Mg10Ir19B16 is a metal, with no forbidden gap. MgTi2O5 (E_g = 3.6 eV) is a wide-gap material. Cd0.45Mg0.55Se has a forbidden gap of approximately 2.82 eV. It takes 2.03 eV to lift an electron across the forbidden gap of MgSiP2.